Reported measurements

- BaFe2S3 (Cmcm, at 4 K, by neutron diffraction, on a powder): direction of the moments (measured) along the 8.78 Å axis